The conduction band of Ba2ScTaO6 lies 4.66 eV above its valence band. How wide is the band gap in La2CoIrO6? It's approximately 0.26 eV.